Nb5Ge3
Bandgap: 0 eV

RbPb2Nb3O10
Bandgap: 2.6 eV

Nb8Cu2O21
Bandgap: 1.65 eV

Nb6Sn5
Bandgap: 0 eV